- InSb (F-43m, 4 K): Decrease of the band gap of bulk InSb at 4 K per 1% of Sb atoms replaced by Bi (approximate; positive means the gap narrows): value (measured) 38 meV per % Bi